Yttrium platinum antimonide (YPtSb) is a narrow-gap material. Its energy gap is 0.16 eV. For Ce3Pt3Sb4, Eg = 0.08 eV.